Some typical values of the band gap are 3.67 eV for zinc sulphide (ZnS), 2.62 eV for Na6Cd7S10, 2.2 eV for Tl4SiS4, 1.28 eV for Ba2FeBiS5, 0.94 eV for Sn4Se3S and 1.9 eV for BaMnSnS4.